| Material | Energy gap (eV) |
|---|---|
| ZrSSe | 1.46 |
| BaZr0.999Bi0.001O3 | 4.9 |
| Tc2Zr | 0 |
| EuZrS3 | 1.09 |
| ZrTe5 | 0.07 |
| ZrNi2Sn | 0 |